Cobalt dichloride is characterized by a bandgap of around 3.35 eV. Consider NaBi3O4Cl2, which has a bandgap of 3.04 eV. How wide is the bandgap in cesium cadmium chloride (CsCdCl3)? It's 4.75 eV. The conduction band of cesium nonachlorodibismuthate (Cs3Bi2Cl9) lies 3.28 eV above its valence band. The bandgap of cerium mononitride is 0 eV, as it is metallic. CePdIn is a metallic conductor, and has no bandgap.